Bandgap
- AgTlS₂: 1.1 eV
- Tl₄CdI₆: 2.8 eV
- Tl₄GeSe₄: 1.6 eV
- Tl₂O₃: 1.4 eV
- ThTl₃: 0 eV
- Tl₂Hg₃S₄: 2.05 eV